Table 8. Band gap of some solids
Material	$E_g$ (eV)
LuGa3	0
LuRh2	0
Lu0.5Pr0.5VO4	3.21
Lu0.5Er0.5VO4	3.68
lutetium manganite (LuMnO3)	1.1
lutetium(III) iodide	4.2